Values from experiment

## Xe (P63/mmc, 55 K): Relative (fractional) free-energy difference between hcp and fcc Xe at 55 K with no applied pressure, positive when hcp lies above fcc, derived by a simple model from the measured stacking-fault energy of fcc Xe (uncertainty 2e-3)
Lab-measured results
value: 4 1e-3 (dimensionless)